Laboratory data

Measurements on GeO2 (P42/mnm, 298.15 K) yield a standard entropy of 39.69 J/(mol K). By experiment, one obtains for ZnS (F-43m, 298.15 K) a standard entropy of 58.7 J/(mol K). By experiment, one obtains for FeS2 (Pa-3, 298.15 K) a standard entropy of 52.89 J/(mol K). By experiment, one obtains for NH4F (P63mc, 298.15 K) a standard entropy of 72 J/(mol K). By experiment, one obtains for UO2F2 (R-3m, 298.15 K) a standard entropy of 135.6 J/(mol K). By experiment, one obtains for CuSbS2 (Pnma, 298 K) a standard entropy of 147.5 J/(mol K). Measurements on TlI (Cmcm, 298.15 K) yield a standard entropy of 128 J/(mol K). Measurements on Re3B (Cmcm, 298 K) yield a standard entropy of 110 J/(mol K).